Cs2SnCl2.68Br3.32
Band gap: 3.55 eV

TiOBr
Band gap: 1.65 eV